Measured properties

In the laboratory, CuPt (R-3m, from the low-temperature heat capacity, on a sample with 50.44 at.% Pt) shows a Debye temperature of 314 K.